Band gap
- Ca2CdP2: 1.98 eV
- Cu2CdGeS4: 2.05 eV